Values from experiment

formula	value (measured) [A^3 per formula unit]
YVO4 (I41/amd, powder): Volume per formula unit with Sc on 80% of the Y sites, in YVO4 that also has 2% Bi (down from 79.9 A^3 without Sc)	72.8
YVO4 (I41/amd, powder): Volume per formula unit with Sc on 15% of the Y sites, in YVO4 that also has 2% Bi (down from 79.9 A^3 without Sc)	78.6